Ag2In2SiSe6 is known to have a band gap of approximately 1.68 eV. With a band gap of 0.65 eV, tetraindium triselenide is a semiconductor. The band gap in LiGa0.55In0.45Te2 amounts to 1.84 eV. Another example is InAs0.76P0.24, with a band gap of 0.61 eV.